Values from experiment

When BaZnCO3F2 (P63/m) is measured, the unit cell is a = 4.852 Å, c = 9.854 Å, 12.56 Å³ per atom.

Researchers measured C6H4B2F4O4 (P21/c, 100 K) and found that its unit cell is b = 5.024 Å.